Measured properties

## Sm2NiAl4Ge2 (I4/mmm, polycrystal)
Experimental results
unit cell: c = 19.506 Å

## SrSiPt (P213, 293 K)
Experimental results
unit cell: a = 6.499 Å

## ZnH6C4SN (Cmc21, 293 K)
Experimental results
unit cell: a = 24.776 Å, b = 6.609 Å, c = 6.219 Å, 9.79 Å³ per atom

## GdBiPt (F-43m)
Experimental results
unit cell: a = 6.684 Å

## NaLuO2 (R-3m, powder)
Experimental results
unit cell: a = 3.334 Å, c = 16.549 Å

## C8H12MnN2O2S2 (P-1, 298 K)
Experimental results
unit cell: 12.28 Å³ per atom

## Sb2O3 (Fd-3m)
Experimental results
unit cell: a = 11.116 Å, 17.17 Å³ per atom

## P2H11C3NO6 (P212121, 293 K)
Experimental results
unit cell: a = 5.714 Å, b = 11.666 Å, c = 12.937 Å, 9.37 Å³ per atom